The band gap is 2.43 eV for Ag3PS4, 2.2 eV for Li0.5Ag0.5GaSe2, 1.32 eV for AgGaTe2, 0.6 eV for AgSb0.3Bi2.7S5, 0 eV for AgMg3 and 1.86 eV for Ag0.5Ga0.5Ge0.5Se2.